Band gap
- dicesium uranium hexachloride (Cs₂UCl₆): 3.17 eV
- CsPb₂Cl₅: 4.27 eV
- CsZnPrTe₃: 2.12 eV
- CsBe₂BO₃F₂: 8.23 eV